## TaNi2 (I4/mmm): Solid-solubility limit of Ti in TaNi2 at 927 °C: the highest Ti content, in percent of all atoms, that the TaNi2 phase dissolves at equilibrium
Measured results
value: 21.6 at.% Ti